The band gap is 1.43 eV in Ba₄SiSb₂Se₁₁, against 0.9 eV in CrSbS₃.

What is the band gap of Eu(CdSb)₂? It is approximately 0.52 eV.

For RuSb, the band gap is zero.

With a band gap of 2.3 eV, SbI₃ is a semiconductor.

Na(FeSb₃)₄ is a metallic conductor, and has no band gap.

Take the band gap of Pb₉Sb₂₂S₄₂ to be approximately 1.48 eV.

SbF₃'s band gap is about 4.3 eV.

It takes 1.1 eV to lift an electron across the band gap of K₃Sb (α).

The valence and conduction bands of Sb2Se1.5Te1.5 are separated by approximately 0.09 eV.